Reported measurements

YMnO3 (Pnma): Temperature below which the sinusoidal antiferromagnet turns into the commensurate E-type (up-up-down-down) antiferromagnet, which is ferroelectric by measurement -> value 30 K
Mn5Si3 (P63/mcm, polycrystal): Temperature of the lower transition, between two antiferromagnetic phases, in Mn3Fe2Si3, with 40% of Mn replaced by Fe (62 K without Fe) by measurement -> value 64 K
CoSi (P213): Spin-glass freezing temperature (no long-range magnetic order) of Mn-rich B20 Co0.23Mn0.77Si, that is CoSi with 77% of the Co replaced by Mn, from the AC susceptibility peak at 10 Hz; pure CoSi is diamagnetic by measurement -> value 5.73 K
Cr2TeO6 (P42/mnm): Néel temperature of Cr2TeO6, below which it is antiferromagnetic, with Cr spins parallel within each (001) plane and antiparallel between neighbouring Cr planes, both within and between bilayers by measurement -> value 93 K